Mo3P is metallic, so its band gap is 0 eV. The band gap in Mo4Ru2Se8 amounts to 1.3 eV. The accepted value for the band gap of BaMoO4 is 4.43 eV. What is the band gap of Sr2MgMoO6? It is approximately 2.7 eV. For Be22Mo, the band gap is zero. Na2Te3Mo3O16 (Eg = 2.95 eV) is a semiconductor.